The band gap of CaIr₂ is 0 eV, as it is metallic. Ca₂BN₂Cl's band gap is about 3.99 eV.